BaNb0.5Mn0.5O3 (Pm-3m, 300 K) was studied experimentally, and its unit cell equals a = 4.102 Å. V2Ge0.5P0.5C (P63/mmc, 293 K) was studied experimentally, and its unit cell equals a = 3.034 Å, c = 11.593 Å. Cs2SO4 (Pnma) was studied experimentally, and its unit cell equals a = 8.218 Å, b = 6.244 Å, c = 10.916 Å, 20.00 Å³ per atom. As measured, CdH8C4O8 (P21/c, 170 K) is found to have a unit cell of 10.43 Å³ per atom. As measured, SrNi2As2 (I4/mmm, ThCr2Si2-type tetragonal, 124 K) is found to have a unit cell of a = 4.137 Å, c = 10.188 Å. K11LiMn4O16 (I-42m) was studied experimentally, and its unit cell equals a = 7.872 Å, c = 17.509 Å, 16.95 Å³ per atom. Y2NiAl4Ge2 (I4/mmm, polycrystal) was studied experimentally, and its unit cell equals a = 4.137 Å. C24H20CoN6O8 (P21/c, 296 K) was studied experimentally, and its unit cell equals 10.27 Å³ per atom.